The band gap of Ca₆SiGeO₂ is 0.84 eV.

What is the band gap of Ca₅Ga₂Sb₆? It is around 0.43 eV.